Measured properties

Ga3Ni5 (Cmmm): Solubility limit of Al on the Ga sites of Ni5Ga3 at 700 °C, given as the approximate Ga content left (at.% of all atoms; pure Ni5Ga3 has 37.5). Replacing more Ga by Al enters a two-phase gap on the Ni5Ga3–Ni5Al3 line, which runs from about 25 down to about 12 at.% Ga | lab-measured | value 25 at.% Ga